E_g(dysprosium orthochromite (DyCrO₃)) = 3.28 eV.

LaCuGa₃ is a metal, with no band gap.